The band gap of EuPt4Ge12 is 0 eV, as it is metallic. EuAu5 has no band gap: it is a metal. The valence and conduction bands of Eu3S4 are separated by approximately 1.7 eV. For EuIr2Si2, the band gap is zero.